CdSiO3 has a wider forbidden gap (5.1 eV) than Mn2V2O7 (1.75 eV).

KTaO3 (perovskite) exhibits a forbidden gap of 3.57 eV.

The conduction band of La3WO6Cl3 lies 3.84 eV above its valence band.